Ba₈Al₂IrO₁₄ exhibits a band gap of 0.7 eV. For PrTi₂Al₂₀, the band gap is zero. FeGa2.466Al0.534 exhibits a band gap of 0.35 eV. CuAlBr₄ (E_g = 4.39 eV) is a wide-gap material.